The band gap of CuPbAsS3 (1.33 eV) is narrower than that of Pb7S2Br10 (2.0 eV). The conduction band of PbTe0.5Se0.35S0.15 lies 0.33 eV above its valence band. BaPb0.75Bi0.25O3 is a metal, with no band gap. The band gap of Cu2PbSiS4 is around 1.69 eV. What is the band gap of CsPbBr0.9Cl2.1? It is approximately 2.72 eV.